CuIn5S8
Forbidden gap: 1.3 eV

Cu0.65Ga0.615Ge0.375S2
Forbidden gap: 2.36 eV

SnC2(SN)2
Forbidden gap: 3.37 eV

BiSBr
Forbidden gap: 1.88 eV

HfS0.8Se1.2
Forbidden gap: 1.54 eV

Cs2HgGe3S8
Forbidden gap: 3.27 eV

Ag2SO4
Forbidden gap: 3.86 eV

RuS2
Forbidden gap: 1.3 eV

CuBS2
Forbidden gap: 3.61 eV

Ce2S3
Forbidden gap: 2.0 eV